Eg(C5H6IN3O2) = 2.53 eV.

The gap in Th3N4 amounts to around 1.7 eV.

NpN is metallic, so its gap is 0 eV.

For CaMg2N2, Eg = 3.2 eV.